Some typical values of the band gap are 3.6 eV for iron pyroborate, 2.1 eV for YbFO (YbFeO₃), 2.58 eV for lithium iron(III) diphosphate (LiFeP₂O₇), 2.24 eV for Sr₂FeGe₂S₆O, 0 eV for Tm₂Fe₃Si₅, 2.02 eV for Cs₂FeP₂Se₆, 1.33 eV for In2FeS3.6Se0.4, 3.2 eV for BaZr0.92Fe0.08O3, 2.3 eV for GeFe₂O₄ and 0 eV for triiron aluminide.